| Crystal | Band gap (eV) |
|---|---|
| LaIn4Au2 | 0 |
| CuInSe2 | 1.02 |
| In(OH)3 | 5.15 |
| InCuSeS | 1.2 |
| InBr | 2.13 |
| Ga1.04In0.96P2 | 1.9 |
| In0.7Ga0.3As | 0.58 |
| AgInGeSe4 | 1.58 |
| YInO3 | 3.8 |
| InAs0.4Sb0.6 | 0.1 |